How wide is the band gap in KMnCuTe2? It's 0.95 eV. CuTe2Br (Eg = 1.2 eV) is a semiconductor. With a band gap of around 2.2 eV, Cu3LiSn2O6 is a semiconductor. Cu3YSe3 is a semiconductor with a band gap of approximately 0.88 eV.